What is the band gap of Rb3Cu8Se6? It has none, as it is a metal.

CsCdGdSe3 exhibits a band gap of around 2.6 eV.